Values from experiment

Researchers measured Fe2SiO4 (Fd-3m, polycrystal, 96.5% dense, 293 K) and found that its transverse speed of sound is 3.9 km/s.
Researchers measured GeTe (R3m, polycrystal) and found that its transverse speed of sound is 1.8 km/s.
Researchers measured V (Im-3m, by ultrasonic measurement, on a polycrystal) and found that its transverse speed of sound is 2.8 km/s.
When Mg3Sb2 (P-3m1, polycrystal) is measured, the transverse speed of sound is 2 km/s.
Researchers measured Nb2AlC (P63/mmc, polycrystal) and found that its transverse speed of sound is 4.3 km/s.
Researchers measured Ti3SiC2 (P63/mmc, polycrystal) and found that its transverse speed of sound is 5.7 km/s.